Table 6. Band gap of some solids
Material	E_g (eV)
LiNb0.94Ta0.06O3	3.87
LiNb0.3Ta0.7O3	4.09
PbTaSe₂	0
CsTaN₂	2.2